Take the band gap of RbBe2BO3F2 to be 8.18 eV. Pb2TiOF(SeO3)2Cl exhibits a band gap of 3.34 eV.